Reported measurements

formula	value (experimental) [dimensionless]
LaTiO3 (Pnma, film, 4 nm): Ratio c/a of out-of-plane to in-plane pseudocubic lattice parameter of a 4 nm pseudocubic (001) LaTiO3 film on LaAlO3, partly relaxed to -1.70% (compressive) in-plane strain, measured from the cell with c/a = 1	1.034